What is the band gap of zinc tin arsenide? It is 0.7 eV. NaSnAs possesses a band gap of approximately 0.65 eV. Another example is GaAs0.4P0.6, with a band gap of 2.1 eV. La5As2S9Cl3 (Eg = 2.87 eV) is a semiconductor. Arsenic (As) exhibits a band gap of 0.3 eV. The band gap of KTiAsO5 is about 3.29 eV.